Ag2Nb4O11's band gap is approximately 3.1 eV. What is the band gap of K7NbAs4? It is about 1.8 eV.